Measured properties

Measurements on Ce (Fm-3m, film, 295 K) yield a work function of 2.9 eV.
Measurements on Pt (Fm-3m, film) yield a work function of 5.56 eV.
By experiment, one obtains for TmFeO3 (P63cm, film, (001) face, hexagonal) a work function of 4.58 eV.
Measurements on Au (Fm-3m, surface, (111) face) yield a work function of 5.5 eV.